Forbidden gap
- BaSr₂Sc₂Cu₂S₂O₅: 3.21 eV
- SnS0.4Se1.6: 1.41 eV